Eu(ZnAs)₂ is a semiconductor with a band gap of about 1.12 eV. How wide is the band gap in K₂Zn₃S₄? It's approximately 3.7 eV. It takes approximately 3.03 eV to lift an electron across the band gap of ZnGeGaN₃. Take the band gap of RbZn₄As₃ to be 0.58 eV.